RbHgSbSe₃ possesses an energy gap of approximately 1.75 eV. The conduction band of Ca₂InSbO₆ lies 4.5 eV above its valence band.